Ti0.95Zr0.05O2 has an energy gap of 2.81 eV.

Take the energy gap of Ti0.99Cu0.01O2 to be 3.08 eV.

With an energy gap of around 1.88 eV, Gd2Ti2S2O5 is a semiconductor.

The energy gap of Zr0.8Ti0.2S3 is 1.65 eV.

Consider samarium dititanate, which has an energy gap of approximately 3.5 eV.

Ti3Sb is a metal, with no energy gap.

Ti3Se4 is metallic, so its energy gap is 0 eV.

TiRh3 is metallic, so its energy gap is 0 eV.

What is the energy gap of titanium oxybromide? It is 1.65 eV.

Lithium hexatitanate (Li2Ti6O13) has a 3.52 eV energy gap.